Take the forbidden gap of Rb3AuP2Se8 to be around 2.22 eV.

SnS1.4Se0.6 is a semiconductor. Its forbidden gap is 1.65 eV.

Ba2GaSe4 is a semiconductor with a forbidden gap of around 1.63 eV.

What is the forbidden gap of AgInSnSe4? It is about 0.94 eV.